What is the forbidden gap of Bi2MoO6? It is around 2.7 eV.

Pb0.4Ca0.3Sr0.3MoO4 is a wide-gap material. Its forbidden gap is 3.4 eV.

Bi4MoWO12 exhibits a forbidden gap of about 2.59 eV.

Mo6S8Tb is a metal ($E_g$ = 0 eV).

For Cu2MnGeS4, $E_g$ = 2.21 eV.

MnZn(GeN2)2 is a semiconductor with a forbidden gap of 2.6 eV.